Sb4Cl2O5 is a wide-gap material with a band gap of about 3.4 eV.

Take the band gap of TlHgCl3 to be approximately 2.74 eV.

Consider cobaltous chloride (CoCl2), which has a band gap of 3.35 eV.

Consider rubidium germanium trichloride (RbGeCl3), which has a band gap of 3.9 eV.

Take the band gap of cesium hexachlorouranate(IV) (Cs2UCl6) to be about 3.17 eV.

The band gap of CsPbBr2.7Cl0.3 is about 2.36 eV.

Thallium chloride (Eg = 3.2 eV) is a wide-gap material.

The band gap in CsPbBr0.3Cl2.7 amounts to 2.86 eV.

Bi3O4Cl (Eg = 2.8 eV) is a semiconductor.

Cs2SnCl2.57Br3.43 is known to have a band gap of around 3.51 eV.